The band gap is 2.17 eV in K₂Cu₂ThS₄, against 1.87 eV in SnS1.7Se0.3.